Table 2. Energy gap of some solids
Material	E_g (eV)
manganese pyrovanadate	1.75
calcium manganate	1.55
Ni2MnGa	0
MnNb3S6	0
Mn4Ta2O9	3.5
Lu2NiMnO6	1.56